For Al2(FeSi)3, the band gap is around 0.18 eV.

FeTi has a band gap of 0 eV. It is a metal.

LuFe2O4 ($E_g$ = 0.5 eV) is a semiconductor.

It takes around 0.2 eV to lift an electron across the band gap of FeAs2.

What is the band gap of PbFe12O19? It is about 2.3 eV.

The band gap in Gd2FeSbO7 amounts to about 2.15 eV.